Laboratory data

CBrN (Pmmn, polycrystal, 78 K) by measurement -> highest zone-centre phonon 2190 cm⁻¹
Ba2CaOsO6 (Fm-3m, roughly, at 10 K, by Raman scattering, on a polycrystal) by measurement -> highest zone-centre phonon 796 cm⁻¹